## CuI (F-43m)
Experimental results
electronic permittivity: 4.8

## TbFeO3 (Pnma, orthorhombic perovskite, along a, 300 K)
Experimental results
electronic permittivity: 4.8

## SrTiO3 (Pm-3m, cubic perovskite)
Experimental results
electronic permittivity: 5.1

## BiB3O6 (C2, monoclinic, along c, 300 K)
Experimental results
electronic permittivity: 3.3

## GeS (Pnma, along c)
Experimental results
electronic permittivity: 15

## Ba4Sm9.333Ti18O54 (Pnma, ceramic, orthorhombic tungsten-bronze, 300 K)
Experimental results
electronic permittivity: 4.7

## BaSnO3 (Pm-3m, cubic perovskite, 300 K)
Experimental results
electronic permittivity: 4.3

## CuBr (F-43m, film, zincblende, 300 K)
Experimental results
electronic permittivity: 4.1

## PtSb2 (Pa-3, 295 K)
Experimental results
electronic permittivity: 32

## SnSe (Pnma, along b, 295 K)
Experimental results
electronic permittivity: 18

## CdSe (P63mc, in the basal plane, 300 K)
Experimental results
electronic permittivity: 6.2